According to lab measurements, K3YbS3O12 (Cc) has a unit cell of 14.9 Å³ per atom.
According to lab measurements, ScCr2AgH4O10 (P-1) has a unit cell of 11.4 Å³ per atom.
According to lab measurements, LiMn2O4 (Fd-3m, 295 K) has a unit cell of a = 8.24 Å, 10.0 Å³ per atom.
In the laboratory, TlInSe2 (I4/mcm) shows a unit cell of a = 8.07 Å.
In the laboratory, Ti6Sn5 (P63/mmc) shows a unit cell of a = 9.22 Å, c = 5.69 Å, 19.0 Å³ per atom.
In the laboratory, EuLaI4 (C2/c, 293 K) shows a unit cell of b = 14.79 Å.
In the laboratory, C7H9Cl3GaN (P-1, 143 K) shows a unit cell of 13.2 Å³ per atom.
According to lab measurements, Th3N4 (R-3m) has a unit cell of a = 3.87 Å, c = 27.38 Å, 16.9 Å³ per atom.
In the laboratory, H6RhC6N2ClO2 (C2/c, 180 K) shows a unit cell of 12.7 Å³ per atom.
In the laboratory, Dy2TeO2 (I4/mmm, powder) shows a unit cell of a = 3.92 Å, c = 12.39 Å.
According to lab measurements, EuBi2IO4 (P4/mmm) has a unit cell of a = 3.93 Å, c = 9.58 Å, 18.5 Å³ per atom.
In the laboratory, DyMgSn (I4/mmm, powder) shows a unit cell of a = 4.37 Å, c = 15.83 Å.
In the laboratory, C6H5ONCl2 (P21/c, 120 K) shows a unit cell of 11.9 Å³ per atom.
According to lab measurements, URhAl (P-62m) has a unit cell of c = 4.02 Å.
According to lab measurements, Zn4P6N12O (I-43m) has a unit cell of a = 8.24 Å.
According to lab measurements, FeSnRu2 (Fm-3m) has a unit cell of a = 6.2 Å, 14.9 Å³ per atom.
According to lab measurements, AgLaSiS4 (P21/c, 298 K) has a unit cell of a = 8.95 Å.
In the laboratory, LiNbO2 (P63/mmc) shows a unit cell of a = 2.9 Å, c = 10.46 Å.
In the laboratory, Bi0.5Na0.5Ti0.7Zr0.3O3 (R3c, 295 K) shows a unit cell of a = 5.58 Å, c = 13.66 Å.
In the laboratory, TbGe2Ru2 (I4/mmm) shows a unit cell of a = 4.22 Å, c = 9.88 Å, 17.6 Å³ per atom.
According to lab measurements, C28H18N2O2 (P21/c, 271 K) has a unit cell of a = 21.28 Å, b = 7.01 Å, c = 6.54 Å.
According to lab measurements, GdFeO3 (Pnma, powder, 295 K) has a unit cell of a = 5.6 Å, b = 7.67 Å, c = 5.35 Å.
According to lab measurements, Y2Al3Si2 (C2/m, 293 K) has a unit cell of 19.1 Å³ per atom.
In the laboratory, C7NF5 (Cmce) shows a unit cell of a = 7.61 Å, b = 9.43 Å, c = 18.6 Å, 12.8 Å³ per atom.
According to lab measurements, KAgO (I-4m2) has a unit cell of a = 9.91 Å, c = 5.46 Å, 22.3 Å³ per atom.
In the laboratory, Li2MnO3 (C2/m) shows a unit cell of 8.2 Å³ per atom.
In the laboratory, In0.97999Bi0.02001 (I4/mmm, 78 K) shows a unit cell of c = 4.98 Å.
In the laboratory, BaMoI4O15 (P21/c, 293 K) shows a unit cell of 16.1 Å³ per atom.
In the laboratory, Zr2PbC (P63/mmc, powder) shows a unit cell of c = 14.67 Å.
In the laboratory, ZnWO4 (P2/c, 293 K) shows a unit cell of c = 4.92 Å.
In the laboratory, C (Fd-3m, diamond) shows a unit cell of a = 3.57 Å.
In the laboratory, SmN (Fm-3m, powder) shows a unit cell of a = 5.04 Å.